Some typical values of the bandgap are 0 eV for EuGePt and 6.89 eV for Ba1.9Eu0.1MgSi2O7.